Fe5Si3 (P63/mcm, polycrystal): Ferromagnetic Curie temperature of Fe5Si3 with 20% of its Fe replaced by Mn (367 K without Mn) by measurement -> value 314.8 K
V3Si (Pm-3n): Superconducting transition temperature of A15 V3Si(1-x)Ga(x) with half of the Si replaced by Ga (x = 0.5): upper end of the reported range of 8.6 to 11.9 K by measurement -> value 11.9 K
Fe3Si (Fm-3m): Ferromagnetic Curie temperature of Sendust, Fe73.7Al9.7Si16.6 in at.% (Fe3Si with about a third of its Si replaced by Al, slightly Fe-poor); the temperature itself, not a shift from pure Fe3Si by measurement -> value 733 K
FeB (Pnma): Curie temperature of beta-FeB, below which the Fe spins order ferromagnetically (parallel) by measurement -> value 578 K
VO2 (P42/mnm, film, 3 nm, (001) face): Temperature of the metal-insulator transition (rutile metal above, V-V dimerised monoclinic insulator below) of a 3 nm thick VO2(001) film strained to TiO2(001), lowered from 293 K at 7-10 nm by measurement -> value 287 K
TbAl2 (Fd-3m, polycrystal): Temperature of the peak in magnetic entropy change (field changes up to 2 T), which the authors identify with the magnetic transition from coherent spin glass to paramagnet, in Tb0.50Y0.50Al2 (50% of the Tb replaced by Y); it falls as Y is added by measurement -> value 30 K
TaPbSe2 (P-6m2): Resistive superconducting transition temperature of PbTaSe2 in its ambient P-6m2 phase under hydrostatic pressures from 0 to 0.21 GPa, over which it barely changes (approximate) by measurement -> value 3.9 K
Mo3Se4 (R-3): Superconducting transition temperature (the temperature itself, not a shift): the highest reached in the solid solution Mo6Se8-xIx, 0 < x < 2, where iodine replaces Se on the threefold-axis site. Tc rises with iodine substitution up to this value; the x of the maximum is not stated in the text by measurement -> value 7.6 K
Nb3Al (Pm-3n): Superconducting transition temperature of A15 Nb3Al1-xInx at x = 0.33 (33% of the Al replaced by In), down from 18.4 K at x = 0 in the same series by measurement -> value 16 K
Mn(GaSe2)2 (I-4, powder): Curie-Weiss temperature θ of α-MnGa2Se4, from χ = C/(T − θ) between 12 and 300 K; the negative sign means net antiferromagnetic exchange between Mn spins by measurement -> value -23 K
V2O3 (R-3c, powder): Approximate Neel temperature of the metallic antiferromagnetic (spin-density-wave) order in V2O3 with just over 5% of the V replaced by Ti, where this order first appears; it rises gradually with more Ti by measurement -> value 18 K
Mn2AlV (Fm-3m): Curie temperature (ferrimagnetic order) of bulk Mn2VGa, that is Mn2VAl with all its Al replaced by Ga; a separate study gives 768 K for Ga-free bulk Mn2VAl by measurement -> value 783 K
BaPbO3 (Imma, powder): Approximate temperature above which BaPbO3 (Imma at room temperature), on heating, becomes cubic Pm-3m, by a continuous transition from the intermediate tetragonal I4/mcm phase by measurement -> value 673 K
Ag (Fm-3m): Spin-glass freezing temperature of the Mn moments in silver containing 150 ppm Mn, in the zero-field limit, from the maximum of the nonlinear susceptibility by measurement -> value 0.15 K
Mn2AlB2 (Cmmm): Neel temperature (antiferromagnetic order, with a ferromagnetic component appearing below about 205 K) with 69% of the Mn in Mn2AlB2 replaced by Fe, against 315 K undoped by measurement -> value 300 K
Pt (Fm-3m): Melting temperature of platinum under a pressure of 80 GPa (±300 K), from the plateau of temperature against laser power, up from about 2042 K at ambient pressure by measurement -> value 5000 K